Band gap
- Y0.667Cu3Ti4O12: 1.8 eV
- Rh₃Si₅Y₂: 0 eV
- Pb₃Y: 0 eV
- CsYSiS₄: 3.8 eV
- yttrium hypocarbide: 0 eV
- Y₃GaS₆: 2.88 eV
- ytterbium (Yb): 0 eV
- ytterbium orthoaluminate (YbAlO₃): 5.0 eV
- ytterbium telluride: 1.8 eV
- ZnYb₂S₄: 2.5 eV